formula & method & unit cell \\
\hline
SrAu (P21/m) & experiment & 29.10 Å³ per atom \\
VRh3 (Pm-3m) & experiment & a = 3.795 Å, 13.66 Å³ per atom \\
HgNO3 (P21) & experiment & 15.12 Å³ per atom \\
KMgBO3 (P213, 295 K) & experiment & a = 6.834 Å, 13.30 Å³ per atom \\
CaFe2P2 (I4/mmm) & experiment & a = 3.855 Å, c = 9.985 Å, 14.84 Å³ per atom \\
YbRh1.9Fe0.1Si2 (I4/mmm, doped, tetragonal) & experiment & a = 4.007 Å, c = 9.846 Å \\
KSmH4N4O14 (Pna21, 293 K) & experiment & a = 12.79 Å, b = 11.605 Å, c = 7.997 Å, 12.36 Å³ per atom \\
Bi4Te2S (R-3m) & experiment & a = 4.33 Å, c = 40.75 Å \\
Mn3Al (Fm-3m, film, 50 nm) & experiment & a = 5.79 Å \\
C17H22 (P-1, 223 K) & experiment & 8.63 Å³ per atom \\
Cs2KNiF6 (Fm-3m, powder) & experiment & a = 8.93 Å \\
Eu2GeS4 (P21, 298 K) & experiment & a = 6.639 Å, b = 6.674 Å, c = 8.146 Å \\